Experimental results

formula	hole mobility (lab-measured) [cm²/(V s)]
Cu2S (P21/c, polycrystal, 8e+18 carriers per cm³, Hall, 300 K)	21.46
Ga2SbAs (F-43m, 2e+17 carriers per cm³, 295 K)	100
HgTe (F-43m, 295 K)	100
Bi0.3Sb1.7Te3 (R-3m, 99.75% dense, 1.4e+19 carriers per cm³, Hall, 295 K)	323
CuInTe2 (I-42d, 5.8e+18 carriers per cm³, 300 K)	90
ZnTe (F-43m, Hall, 295 K)	74
ZnSnSb2 (I-42d, polycrystal, 85% dense, 2.2e+20 carriers per cm³, Hall, 319 K)	29.8
BaCu2Te2 (Pnma, polycrystal, 5e+19 carriers per cm³, Hall, 295 K)	15
SmTe (Fm-3m, 1.2e+16 carriers per cm³, Hall, 300 K)	0.1
Cu2Ga0.05Ge0.95Se3 (Imm2, 1e+21 carriers per cm³, Hall, 295 K)	3
C (Fd-3m, Hall, 295 K)	2100
Sn2SeS (Pnma, 1.1e+17 carriers per cm³, Hall, 295 K)	0.438
Sn4Te4PbSe (Fm-3m, 3e+20 carriers per cm³, Hall, 295 K)	73.35
CsSnI3 (Pnma, polycrystal, Hall, 295 K)	585
Cu2HgGeTe4 (I-42m, polycrystal, Hall, 323 K)	30
SnTe (Fm-3m, polycrystal, 2.7e+20 carriers per cm³, Hall, 295 K)	94.3
SnS (Pnma, 295 K)	90